Table 4. Bandgap of some solids
Material	Eg (eV)
BeO	10.6
BeTe	2.8
Cd0.99Be0.01Te	1.53
BeAu	0